E_g(Ce3Cl(SiS4)2) = 2.77 eV. C8H6Cl2N2 is a wide-gap material with a band gap of 3.8 eV. The valence and conduction bands of CsCdCl3 are separated by 4.75 eV. For CdCl2, the band gap is 6.4 eV. CeCo3B2 has no band gap: it is a metal. What is the band gap of CeRh3? It has none, as it is a metal.